E_g(Re6S8Br2) = 1.7 eV. How wide is the band gap in La2CuSbS5? It's 2.06 eV. Bi2Te2S has a band gap of approximately 0.22 eV. The conduction band of boron trisulfide (B2S3) lies around 3.7 eV above its valence band.